With a bandgap of 2.04 eV, cesium antimony iodide (Cs₃Sb₂I₉) is a semiconductor. E_g(K₂CsSb) = 1.0 eV. With a bandgap of 0.81 eV, GaAs0.5Sb0.5 is a semiconductor. Trimagnesium diantimonide (Mg₃Sb₂) is a semiconductor. Its bandgap is approximately 0.82 eV. The bandgap of ScPdSb is approximately 0.23 eV. How wide is the bandgap in TlSbP₂S₆? It's 2.34 eV.